[measured] Ca2B8H2O15 (P-1): unit cell = 9.8 Å³ per atom
[measured] KNbTeO6 (Fd-3m): unit cell = a = 10.25 Å